## K2Ca(CO3)2 (R-3m, 295 K): Contraction of the hexagonal c lattice constant (18.12 Å at ambient pressure) per GPa of hydrostatic pressure, not biaxial strain; linear from 0 to about 6 GPa in the R-3m phase at room temperature. A positive value means that c shortens as pressure rises
Experimental results
value: 0.23 Å/GPa